Experimental results

| formula | value [K], measured |
|---|---|
| VAg(PSe3)2 (C2, nanostructure, 10 layers): Ferromagnetic Curie temperature of an exfoliated AgVP2Se6 flake 6.7 nm thick (about 10 layers); thinning to this thickness does not lower it from the bulk value | 19 |
| Cr3Te4 (C2/m): Curie temperature of the ferromagnetic order in the majority (76% by volume) monoclinic domains of a Cr2.90Te4 crystal | 321 |
| Cr2CoO4 (Fd-3m, powder): Ferrimagnetic ordering (Curie) temperature of CoCr2O4 powder with 50% of the Co replaced by Ni, down from 99.5 K for undoped powder in the same study | 89.2 |
| MnCoGe (P63/mmc, powder): Temperature at which orthorhombic Pnma transforms to hexagonal P63/mmc on heating, with 90% of Co replaced by Ni (close to MnNiGe); up from the minimum of 290 K at 50-58% Ni | 442 |
| U(CoGe)2 (I4/mmm): Curie temperature of UCo2Ge2 with 75% of the Co replaced by Cu; ferromagnetic order of uranium moments along c, whereas Cu-free UCo2Ge2 is antiferromagnetic below 175 K | 102 |
| YVO3 (Pnma): Temperature of the second-order orbital-ordering transition from orthorhombic Pnma (stable above) to monoclinic P21/c (P21/a, stable below) | 200 |
| CrB2 (P6/mmm): Antiferromagnetic Neel temperature of CrB2 grown from boron-rich feed (nominal B/Cr = 2.05, end of ingot; actual defect type and content not measured). Stoichiometric feed gave 86.1 to 88.6 K, with no clear trend in boron content | 87.3 |
| Y(MnSn)6 (P6/mmm): Néel temperature with about one third of the Sn replaced by Ge (nominal YMn6Sn4Ge2), which orders directly into an incommensurate in-plane staggered spiral; YMn6Sn6 orders as a commensurate antiferromagnet at 345 K and becomes a spiral below 333 K | 345 |
| MgCr2O4 (Fd-3m, powder): Curie-Weiss temperature (negative means antiferromagnetic exchange) of Mg1.04Cr1.96O4, with Mg-on-Cr antisites on 2% of the Cr sites, compensated by Cr4+; smaller in size than the -433 K of stoichiometric MgCr2O4 | -409 |
| B2Mo (P6/mmm, polycrystal): Superconducting transition temperature (onset of the resistive drop) of AlB2-type MoB2 with 25% of the Mo replaced by Ta | 2.48 |
| BaFeO3 (Pm-3m, film): Curie temperature of a cubic perovskite BaFeO3 film: paramagnetic above, ferromagnetic (Fe spins parallel) below, from magnetization against temperature in 10 kOe | 115 |
| K3Ta3(BO6)2 (P-62m): Structural ordering temperature with all of the Ta replaced by Nb (x = 1, K3Nb3B2O12): the hexagonal P-62m structure is stable only above this temperature, and on cooling it distorts in a nearly second-order transition to a phase reported as ferroelectric, the first of six transitions (orthorhombic at room temperature) | 783 |
| Sr2FeO3F (P4/nmm): Néel temperature of Sr2FeO3F with fully ordered O and F: the Fe3+ (S = 5/2) spins order antiferromagnetically below about this temperature | 358 |
| Mn(BiTe2)2 (R-3m, film, 2 layers): Approximate Néel temperature of a two-septuple-layer MnBi2Te4 flake, A-type antiferromagnetic order (24.5 K for a 25-layer flake) | 20 |
| MoN (P-6m2, powder): Superconducting transition temperature of nitrogen-ordered P63mc MoN, up from 4 K in nitrogen-disordered MoN with the small WC-sized cell | 12.1 |
| BaFeO3 (Pm-3m, powder): Neel temperature of bulk cubic BaFeO3 at ambient pressure: paramagnetic above, A-type helical (spiral) antiferromagnetic order of the Fe spins below | 111 |
| Zr2Ni (I4/mcm, polycrystal): Bulk superconducting transition temperature from heat capacity with Fe on 40% of the Ni sites of Zr2Ni (undoped Zr2Ni shows no bulk transition above 1.8 K) | 2.6 |
| AgInTe2 (I-42d): Observed order-disorder temperature of AgInTe2, above which the chalcopyrite (I-42d) Ag/In order is lost and the crystal becomes cation-disordered zincblende (F-43m) | 910 |
| CuGeO3 (Pmma): Spin-Peierls ordering temperature (dimerization of the Cu chains) of CuGeO3 with 2% of the Cu replaced by Mg | 11 |
| Eu(PPd)2 (I4/mmm): Temperature of the second, lower antiferromagnetic transition (probably a spin reorientation of the Eu moments) when all P in EuPd2P2 is replaced by As (x = 1, EuPd2As2) | 5.5 |
| Dy (P63/mmc, polycrystal): Magnetic ordering temperature of Dy in the alpha-Sm-type (R-3m) phase at 10.8 GPa, assigned here as inhomogeneous ferromagnetic order (the same group later reported antiferromagnetic reflections in this phase); hcp Dy at ambient pressure orders as a helical antiferromagnet at 176 K and as a ferromagnet at 87 K | 59 |
| BaTiO3 (R3m): Temperature (approximate, on heating) at which rhombohedral ferroelectric order gives way to orthorhombic ferroelectric order in pure BaTiO3, the x = 0 reference for Zr substitution | 200 |
| La3GaFeS7 (P63, powder): Temperature below which 71Ga NMR shows long-range commensurate antiferromagnetic order of the Fe spins (the NMR signal is lost below 80 K and returns, broadened, below this temperature) | 23 |
| EuAl4Si2Rh (P4/mmm): Temperature of the lock-in transition from incommensurate to commensurate antiferromagnetic (putative up-up-down) order with all of the Rh in EuRhAl4Si2 replaced by Ir; it rises to this value from 10.4 K in the unsubstituted crystal | 13.2 |